Values from experiment

According to lab measurements, NbI2O (C2, nanostructure, 100 nm, optical absorption) has an optical gap of 1.74 eV.

In the laboratory, CuAlBrCl3 (P-42c, diffuse reflectance onset) shows an optical gap of 4.39 eV.

According to lab measurements, MoSSe (P3m1, monolayer, Janus 1H monolayer, photoluminescence, 77 K) has an optical gap of 1.75 eV.

In the laboratory, BaZrO3 (Pm-3m, assuming an indirect gap, at an unstated temperature, from a Tauc plot of transmission, on a single crystal) shows an optical gap of 4.76 eV.

According to lab measurements, CuGa0.5Cr0.5O2 (R-3m, rhombohedral delafossite, UV-Vis transmittance, 10 K) has an optical gap of 3.2 eV.

In the laboratory, CaCuP (P63/mmc, film, hexagonal, planar Cu-P sheets, optical transmission and reflection) shows an optical gap of 2.5 eV.

According to lab measurements, SnO2 (P42/mnm, nanostructure, tetragonal rutile (cassiterite), UV-visible absorption) has an optical gap of 3.58 eV.

In the laboratory, KTiAsO5 (Pna21, polarized transmission, along a) shows an optical gap of 3.29 eV.